What is the band gap of EuTe? It is about 2.0 eV. EuZrS3 is a semiconductor. Its band gap is 1.09 eV. What is the band gap of Li2EuGeS4? It is about 2.54 eV. The accepted value for the band gap of Eu3S4 is 1.7 eV.